It takes 1.4 eV to lift an electron across the band gap of CuTeBr.

C16H24Br2Cl2CuN2 is characterized by a band gap of 2.09 eV.

With a band gap of about 0.2 eV, BiI0.3Br0.7 is a narrow-gap material.

What is the band gap of HgIBr? It is approximately 2.7 eV.

The accepted value for the band gap of Cs2SnCl2.97Br3.03 is 3.59 eV.

It takes around 5.41 eV to lift an electron across the band gap of DyOBr.